Researchers measured YbInCu4 (F-43m, in the phase below its first-order valence transition, below 42 K, by resonant x-ray emission spectroscopy) and found that its lanthanide valence is 2.83.
When YbPd (Pm-3m, at 300 K, by resonant x-ray emission spectroscopy) is measured, the lanthanide valence is 2.87.